Table 7. Band gap of some solids
Material	$E_g$ (eV)
LaTa₃O₉	3.87
CuAl0.75Ga0.25O2	3.17